ErMn₆Sn₆ is a metal, with no bandgap. The valence and conduction bands of Cs2SnCl2.97Br3.03 are separated by around 3.59 eV. The conduction band of Cu2ZnSn0.8Si0.2Se4 lies approximately 1.3 eV above its valence band. Ca₂SnS₄ is characterized by a bandgap of around 2.32 eV.